It takes around 0.5 eV to lift an electron across the energy gap of AgCrSe₂.

AgBr is a semiconductor whose energy gap is 2.6 eV.

For Ag₃SI (β), the energy gap is 1.11 eV.

What is the energy gap of AgF₂? It is around 2.2 eV.

It takes 0.58 eV to lift an electron across the energy gap of Ag₃AuTe₂.

The conduction band of AgF lies 2.8 eV above its valence band.